{"formula": "C14H16N3O7V (Pbcm, 293 K)", "source": "lab-measured", "unit cell": "a = 8.171 Å, b = 29.454 Å, c = 6.64 Å"}
{"formula": "C23H19N3S2 (C2, 173 K)", "source": "lab-measured", "unit cell": "10.17 Å³ per atom"}
{"formula": "CePt3B0.6Si0.4 (P4mm, tetragonal CePt3B type)", "source": "lab-measured", "unit cell": "a = 4.043 Å, c = 5.207 Å"}
{"formula": "CeMnAsO (P4/nmm, powder, 300 K)", "source": "lab-measured", "unit cell": "c = 8.97 Å"}
{"formula": "WP2 (Cmc21, 295 K)", "source": "lab-measured", "unit cell": "a = 3.168 Å, b = 11.165 Å, c = 4.975 Å"}
{"formula": "BaYCo2O5 (Pmma)", "source": "lab-measured", "unit cell": "a = 7.824 Å, b = 3.875 Å, c = 7.437 Å, 12.52 Å³ per atom"}
{"formula": "SrV3O7 (Pmmn, 125 K)", "source": "lab-measured", "unit cell": "a = 5.289 Å, b = 10.547 Å, c = 5.27 Å, 13.36 Å³ per atom"}
{"formula": "Pu5Ru3 (I4/mcm)", "source": "lab-measured", "unit cell": "a = 10.768 Å, c = 5.747 Å, 20.83 Å³ per atom"}
{"formula": "GdTa7O19 (P-6c2, powder, 293 K)", "source": "lab-measured", "unit cell": "a = 6.212 Å, c = 19.893 Å"}
{"formula": "PdSe2O5 (C2/c)", "source": "lab-measured", "unit cell": "b = 5.569 Å"}
{"formula": "Cs4ThMo4O16 (P2/c, 293 K)", "source": "lab-measured", "unit cell": "19.25 Å³ per atom"}
{"formula": "Sr2Cu6P5 (I4/mmm, powder, 293 K)", "source": "lab-measured", "unit cell": "a = 4.116 Å, c = 24.649 Å"}
{"formula": "Sr(PPd)2 (I4/mmm)", "source": "lab-measured", "unit cell": "a = 4.241 Å, c = 9.719 Å"}
{"formula": "ZrV2 (Fd-3m)", "source": "lab-measured", "unit cell": "a = 7.419 Å, 17.01 Å³ per atom"}
{"formula": "KAg3Te2 (C2/m)", "source": "lab-measured", "unit cell": "a = 17.43 Å, b = 4.587 Å, c = 9.044 Å"}
{"formula": "LiZnSb (P63mc, powder)", "source": "lab-measured", "unit cell": "a = 4.428 Å, c = 7.154 Å"}
{"formula": "C7H8N2O (P21, 100 K)", "source": "lab-measured", "unit cell": "9.45 Å³ per atom"}
{"formula": "Al3Cu2 (P-3m1, powder)", "source": "lab-measured", "unit cell": "a = 4.106 Å, c = 5.094 Å"}
{"formula": "Cr2GaC0.67N0.33 (P63/mmc)", "source": "lab-measured", "unit cell": "a = 2.891 Å, c = 12.618 Å"}
{"formula": "Ni0.7Zn0.3 (Fm-3m)", "source": "lab-measured", "unit cell": "a = 3.597 Å"}
{"formula": "Gd6GaCo2 (Immm)", "source": "lab-measured", "unit cell": "a = 9.4 Å, b = 9.552 Å, c = 9.872 Å, 24.62 Å³ per atom"}
{"formula": "EuI2 (P21/c)", "source": "lab-measured", "unit cell": "a = 7.64 Å, b = 8.26 Å, c = 7.88 Å"}
{"formula": "Cr9Mo (Im-3m)", "source": "lab-measured", "unit cell": "a = 2.917 Å"}
{"formula": "La3InS6 (P21212)", "source": "lab-measured", "unit cell": "a = 13.946 Å, b = 16.912 Å, c = 4.079 Å, 24.05 Å³ per atom"}
{"formula": "FeS (P4/nmm)", "source": "lab-measured", "unit cell": "a = 3.674 Å, c = 5.033 Å, 16.98 Å³ per atom"}
{"formula": "TmPo (Fm-3m)", "source": "lab-measured", "unit cell": "a = 6.256 Å"}
{"formula": "Zn2Co3H29N7Cl7O7 (P-1, 173 K)", "source": "lab-measured", "unit cell": "10.66 Å³ per atom"}
{"formula": "CuAgS (Cmc21, powder, 295 K)", "source": "lab-measured", "unit cell": "a = 4.063 Å, b = 6.628 Å, c = 7.971 Å"}
{"formula": "MoAs2 (C2/m, powder, monoclinic OsGe2-type, C12/m1 setting)", "source": "lab-measured", "unit cell": "a = 9.062 Å, b = 3.296 Å, c = 7.715 Å"}
{"formula": "RbAg2SbS4 (P3221)", "source": "lab-measured", "unit cell": "a = 6.63 Å, c = 16.7 Å, 26.49 Å³ per atom"}
{"formula": "LuGeIr (Pnma)", "source": "lab-measured", "unit cell": "a = 6.681 Å, b = 4.202 Å, c = 7.544 Å, 17.65 Å³ per atom"}
{"formula": "Sr2Cu3O2Se2 (I4/mmm, powder)", "source": "lab-measured", "unit cell": "a = 3.971 Å, c = 18.82 Å"}